Measurements on CH(NH2)2Pb0.25Sn0.75I3 (Pm-3m, cubic perovskite (alpha), 298 K) yield a unit cell of a = 6.316 Å. Measurements on Li2H4C5O7 (C2/c, 293 K) yield a unit cell of 10.04 Å³ per atom. By experiment, one obtains for Fe3BO5 (Pbam, high-temperature orthorhombic ludwigite, 320 K) a unit cell of a = 9.465 Å, b = 12.31 Å, c = 3.077 Å. By experiment, one obtains for NdGaO3 (Pnma, 295 K) a unit cell of a = 5.498 Å. Measurements on NiB (Cmcm) yield a unit cell of a = 2.925 Å, b = 7.396 Å, c = 2.966 Å, 8.02 Å³ per atom. Measurements on SmScO3 (Pnma) yield a unit cell of a = 5.762 Å, b = 7.967 Å, c = 5.534 Å, 12.70 Å³ per atom. Measurements on Ir2Ge3Te3 (Im-3, 295 K) yield a unit cell of a = 8.956 Å. Measurements on KBiHI3O10 (P-1, 293 K) yield a unit cell of 15.04 Å³ per atom.